Reported measurements

As measured, AgPd (Fm-3m) is found to have a unit cell of a = 3.991 Å.
C15H5F3NO2S (P21/c, 296 K) was studied experimentally, and its unit cell equals 11.15 Å³ per atom.
CuH4Pb2Cl2O4 (P4mm) was studied experimentally, and its unit cell equals a = 5.88 Å, c = 5.5 Å, 14.63 Å³ per atom.
BaNClO3 (Pnma, 302 K) was studied experimentally, and its unit cell equals a = 8.911 Å, b = 5.299 Å, c = 8.341 Å, 16.41 Å³ per atom.
As measured, LiBr0.6I0.4 (P63mc) is found to have a unit cell of a = 4.315 Å, c = 6.917 Å.
C3H4O4N2Cl (P21/c, 223 K) was studied experimentally, and its unit cell equals 10.38 Å³ per atom.
As measured, Cu2GeS0.6Se2.4 (Imm2) is found to have a unit cell of a = 3.925 Å, b = 11.729 Å.
As measured, Li2NiO2 (P-3m1, powder) is found to have a unit cell of a = 3.095 Å, c = 5.07 Å.
As measured, BH2O2 (P21/c, 273 K) is found to have a unit cell of 8.98 Å³ per atom.
GdRh3C (Pm-3m, powder, cubic perovskite, 13 K) was studied experimentally, and its unit cell equals a = 4.134 Å.
Cr2AgBiO8 (I-4) was studied experimentally, and its unit cell equals a = 5.106 Å, c = 11.909 Å, 12.94 Å³ per atom.
Al2(FeSi)3 (P-1) was studied experimentally, and its unit cell equals a = 4.651 Å, b = 6.326 Å, c = 7.499 Å.